CaFeOS has a wider band gap (1.43 eV) than Al₂(FeSi)₃ (0.18 eV).